It takes 0.17 eV to lift an electron across the band gap of Bi(SbTe2)3.

Ni3TeO6's band gap is approximately 2.6 eV.